compound & method & unit cell \\
\hline
CoFeTiAl (F-43m, powder) & experiment & a = 5.851 Å \\
BaAl2O4 (P63) & experiment & a = 10.47 Å, c = 8.819 Å, 14.95 Å³ per atom \\